Gap
- KTiNbO5: 3.6 eV
- IrTi: 0 eV
- LaTiO3: 0.2 eV
- MgTi2O5: 3.6 eV
- TiAl3: 0 eV
- BaTiSe3: 0.2 eV